ditantalum carbide (Ta2C)
Band gap: 0 eV

strontium yttrium tantalate
Band gap: 4.7 eV